K₂V₃O₈ is a semiconductor. Its band gap is about 0.5 eV.

The conduction band of Si₄Al₂O₂N₆ lies 6.2 eV above its valence band.

Eg(YbNbO₄) = 4.9 eV.

Li₂WO₄ is a wide-gap material whose band gap is 4.1 eV.

AgBiSeO's band gap is 0.95 eV.

The valence and conduction bands of NaV₂O₅ are separated by 0.9 eV.